For RbPb2Cl2Br3, Eg = 3.62 eV. What is the energy gap of sodium bromide (NaBr)? It is about 7.5 eV. Cs2SnI3.18Br2.82 and CsPbBr2.4Cl0.6 have energy gaps of 1.52 and 2.41 eV, respectively. Take the energy gap of Cs3Bi0.8Sb1.2Br9 to be approximately 2.45 eV. CsPb2Cl1.77Br3.23 is a wide-gap material whose energy gap is 3.91 eV. With an energy gap of 2.13 eV, indium monobromide is a semiconductor. The energy gap of bismuth tellurium bromide is 0.62 eV. Eg(Rb3Bi2Br9) = 2.62 eV. For nickel dibromide, Eg = 3.5 eV.